Band gap
- Sr2MgWO6: 3.6 eV
- SrCuO2: 1.42 eV
- Sr(RuO3)2: 0.4 eV
- SrSe: 3.81 eV
- Ag2SrGeS4: 1.73 eV
- Sr2InO3CuSe: 1.88 eV
- SrZn2P2: 1.7 eV
- Pr0.5Sr0.5MnO3: 0.3 eV
- Sr2CrNbO6: 2.36 eV
- SrMg3SiN4: 3.9 eV